Reported measurements

## Pd (Fm-3m): Slope of the mean nearest-neighbour distance (Burgers vector, a/sqrt(2)) of fcc Pd with Au content, over 0 to 50 at.% Au (positive is expansion)
Experimental results
value: 13.32 10^-2 pm per at.% Au